Some typical values of the band-gap energy are 3.1 eV for rubidium metavanadate (RbVO3), 8.29 eV for rubidium chloride, 3.3 eV for rubidium telluride, 2.38 eV for rubidium hexachlorotellurate(IV), 2.5 eV for RbTaN2 and 3.23 eV for Rb2InP2S7.